Consider Pb4SeBr6, which has a band gap of 1.6 eV.

Another example is CuGaS1.5Se0.5, with a band gap of about 2.29 eV.

It takes about 3.14 eV to lift an electron across the band gap of Pb2V3Se5O18.

What is the band gap of SnS1.74Se0.26? It is about 1.92 eV.

Zn0.33Cd0.67Se is a semiconductor whose band gap is 1.99 eV.

With a band gap of 1.4 eV, RhSeCl is a semiconductor.